With a gap of approximately 4.2 eV, CaGa₂S₄ is a wide-gap material. Another example is Ga₄Pb₄GeS₁₂, with a gap of 2.35 eV. What is the gap of Sr₂GaSbO₆? It is 3.83 eV. For GaV₄Se₈, $E_g$ = 0.17 eV. GaP0.8As0.2 has a gap of 2.2 eV. Sr₂GeGa₂S₆O is a wide-gap material whose gap is about 3.15 eV. Another example is Ga0.999Eu0.001N, with a gap of 3.39 eV. For MnGa₂Se₄, $E_g$ = 2.5 eV. SrGa₂Te₄ is a semiconductor. Its gap is approximately 0.93 eV. What is the gap of GaHf₂? It has none, as it is a metal.